{"formula": "GaP (F-43m): Optical ionization energy of the sulfur donor in GaP: depth of its ground state below the conduction band minimum (±0.3 meV), dilute doping, liquid-helium temperature", "source": "experimental", "value [meV]": 104.2}
{"formula": "Cu2O (Pn-3m, film): Ionisation energy of the acceptor assigned to nitrogen on an oxygen site in Cu2O, measured upward from the valence band maximum, at about 1e18 N atoms per cm3", "source": "experimental", "value [meV]": 121}
{"formula": "ZnSe (F-43m, film): Thermal activation energy for freeing excitons trapped at Te centres (clusters) in ZnSe with 10% of the Se replaced by Te, from the quenching of their luminescence on warming; an electronic trapping energy, positive for bound, and the largest over Te content", "source": "experimental", "value [meV]": 130}
{"formula": "CdTe (F-43m): Thermal ionisation energy of the acceptor formed by As on a Te site in CdTe: its (0/-) level lies this far above the valence-band maximum (± 3 meV; dilute As, about 1e17 cm-3)", "source": "experimental", "value [meV]": 88}
{"formula": "Bi (R-3m, film): Band gap (positive = gap, negative = band overlap) fitted to Hall carrier density versus temperature, for a Bi/Sb superlattice of 48 A Bi / 7 A Sb with (0001) interfaces; the same fit, of limited absolute accuracy, gives -25 meV for a pure Bi film", "source": "experimental", "value [meV]": -50}
{"formula": "InP (F-43m): Approximate ionisation energy of the shallow Ge donor in InP (depth of the level below the conduction band minimum; one value quoted for Si, S, Sn and Ge donors alike)", "source": "experimental", "value [meV]": 7.65}
{"formula": "ZnSe (F-43m): Binding energy of the dilute substitutional Al donor in ZnSe, the depth of its level below the conduction-band minimum", "source": "experimental", "value [meV]": 26.3}
{"formula": "CrPS4 (C2/m, powder, 2 K): Intralayer exchange constant J1, the stronger of the two alternating Cr-Cr bonds of the chains along b, in H = sum of J Si.Sj with S = 3/2; negative is ferromagnetic", "source": "experimental", "value [meV]": -2.96}
{"formula": "AlSb (F-43m): Binding (ionisation) energy of the shallow substitutional Te donor in AlSb: depth of its ground state below the conduction band minimum (positive = inside the gap), at atmospheric pressure and liquid-helium temperature, net doping 1-2e16 cm-3. It is the measured 1s to 2p± infrared line plus a 3.2 meV effective-mass binding energy for the 2p± state", "source": "experimental", "value [meV]": 66.7}
{"formula": "InP (F-43m): Ionisation energy of the shallow Sn donor in InP, i.e. depth of its level below the conduction-band edge, in the dilute limit. Approximate value, quoted jointly for the Si, S, Sn and Ge donors. It is for Sn acting as a donor (In site), not for Sn on the P site", "source": "experimental", "value [meV]": 7.65}
{"formula": "BaSi2 (Pnma, film): Depth of the donor level below the conduction band edge in phosphorus-doped n-type BaSi2 (positive means inside the gap)", "source": "experimental", "value [meV]": 80}
{"formula": "CoSb3 (Im-3, polycrystal): Depth of the Ni donor level below the conduction band edge of CoSb3, with 0.5% of the Co replaced by Ni", "source": "experimental", "value [meV]": 13.8}
{"formula": "Sr(MnAs)2 (P-3m1): Activation energy of the in-plane resistivity of SrMn2As2 in its insulating antiferromagnetic state, fitted between 70 and 120 K (below the Néel temperature); a transport activation energy, not the band gap itself", "source": "experimental", "value [meV]": 85}
{"formula": "GaAs (F-43m): Depth of the As vacancy's (0/-) ionisation level below the conduction-band minimum (positive = below the edge); the vacancy may be isolated or part of a complex", "source": "experimental", "value [meV]": 30}
{"formula": "ZnCu2SnSe4 (I-4, film): Increase in the band gap of kesterite Cu2ZnSnSe4 on going from full Cu-Zn disorder to a Cu-Zn ordered state by low-temperature annealing (ordered minus disordered; the exchange is of Cu with Zn, not with Sn)", "source": "experimental", "value [meV]": 110}
{"formula": "CoSb3 (Im-3, polycrystal): Depth of the Ni donor level below the conduction band edge of CoSb3, with 0.75% of the Co replaced by Ni", "source": "experimental", "value [meV]": 8.3}
{"formula": "SiC (P63mc, 6-layer polytype): Photon energy of the lowest sharp sub-gap luminescence line of niobium in 6H-SiC with about 3e16 Nb per cm3, at low temperature; assigned to an exciton bound to Nb on a Si site paired with a carbon vacancy, not to isolated substitutional Nb", "source": "experimental", "value [meV]": 1360.6}
{"formula": "SiC (P63mc, 6-layer polytype): Depth below the conduction-band edge of the second of three deep acceptor-like oxygen-related levels in O-implanted 6H-SiC; dilute O, structure not identified and possibly a complex rather than isolated O on a C site", "source": "experimental", "value [meV]": 560}
{"formula": "GaAs (P63mc, nanostructure): Red shift of the band-edge (bright conduction band to heavy-hole) emission of a wurtzite GaAs nanowire from 1.451 eV unstrained, at the largest uniaxial tension along c (c-axis strain about +2%, basal plane contracting; not biaxial in-plane strain). Room temperature", "source": "experimental", "value [meV]": 200}
{"formula": "MnBi (P63/mmc, 5 K): Heisenberg exchange constant J3 in ferromagnetic MnBi between third Mn neighbours, in adjacent Mn planes (12 neighbours, 5.261 A); H = sum over pairs of J Si.Sj, negative favours parallel spins", "source": "experimental", "value [meV]": -1.73}
{"formula": "AlSb (F-43m): Ionisation energy of the dilute Se donor in AlSb (Se normally sits on the Sb site, not Al), as depth below the conduction-band minimum, for the light-induced metastable donor state rather than the DX ground state; approximate, from the measured 1s to 2p± infrared line plus a calculated 3.2 meV binding of the 2p± state", "source": "experimental", "value [meV]": 140}
{"formula": "WS2 (P63/mmc, film, 1 layer, 6 K): Depth below the conduction band minimum of the third empty in-gap level (state IIb, upper member of a spin-orbit pair) of an isolated Cr atom replacing W in monolayer WS2; positive means below the band edge", "source": "experimental", "value [meV]": 220}
{"formula": "SnO (P4/nmm, film): Apparent acceptor activation energy (level above the valence band top, positive into the gap) in SnO doped with 7.0e19 cm-3 Ga (about 0.24% of the Sn sites), from the temperature dependence of the Hall hole density. The undoped film gave 74 meV", "source": "experimental", "value [meV]": 43}
{"formula": "Na3Bi (P63/mmc, film, 4.7 K): Depth below the Dirac point (positive = below, approximate) of the tunnelling resonance caused by native Na vacancies on the Na-terminated (001) surface of Na3Bi. These are surface vacancies, not vacancies on the 9-fold Na site in the bulk", "source": "experimental", "value [meV]": 40}
{"formula": "CdSe (P63mc, 2 K): s-d exchange constant N0α between conduction-band electrons and the spins of Cr2+ on Cd sites in wurtzite CdSe (0.2 to 0.3% Cr; positive is ferromagnetic; ±13 meV)", "source": "experimental", "value [meV]": 210}
{"formula": "GaSb (F-43m, film): Activation energy (approximate) of the shallow Si acceptor in GaSb, above the valence band edge. It is assigned to Si on the Sb site, not the Ga site: Si doping made the layers p-type", "source": "experimental", "value [meV]": 9}
{"formula": "C (P6/mmm, film, 5 layers, 30 K): Fermi level minus Dirac-point energy in graphene with 0.08 at.% N, about 90% of it substitutional (positive: electron doping; 0 in the undoped sample; ±10%)", "source": "experimental", "value [meV]": 80}
{"formula": "MnTe (P63/mmc, polycrystal, 150 K): Incipient magnon (spin-wave) gap opened at the zone centre of MnTe by a nominal 1% Li, at 150 K; the lowest magnon of undoped MnTe is ungapped", "source": "experimental", "value [meV]": 5}
{"formula": "CdTe (F-43m, film, 295 K): Decrease of CdTe's room-temperature band gap (positive means narrower; 1.51 to 1.37 eV) with 2 mol% O implanted and then pulsed-laser melted. The fraction of Te sites holding O was not measured; a band-anticrossing estimate puts it at no more than about 0.015", "source": "experimental", "value [meV]": 140}
{"formula": "InCuTe2 (I-42d, 11 K): Acceptor level 61 meV above the valence-band top of CuInTe2, tentatively assigned to the Cu vacancy (Te-on-In and Te-on-Cu antisites are not excluded). It is an adopted gap of 1.06 eV minus the measured 0.999 eV conduction-band-to-acceptor emission peak; native defects, amount not given", "source": "experimental", "value [meV]": 61}
{"formula": "CdTe (F-43m, film, 295 K): Approximate decrease of the room-temperature band gap of CdTe (positive means a narrower gap) on implanting 4 mol% O and pulsed-laser melting. Only part of the O takes Te sites: that fraction was not measured, and is about 0.012 by a band-anticrossing estimate from this same shift", "source": "experimental", "value [meV]": 130}
{"formula": "PbSe (Fm-3m, film, 200 K): Increase of the band gap at 200 K over that of a PbSe film when 17% of the Pb is replaced by Ge (alloy minus PbSe)", "source": "experimental", "value [meV]": 110}